It takes 1.44 eV to lift an electron across the band gap of CuPb13Sb7S24. PbFe2Te4 exhibits a band gap of 0.55 eV. Cu2PbGeS4 is known to have a band gap of 1.55 eV. For Pb3Th, the band gap is zero.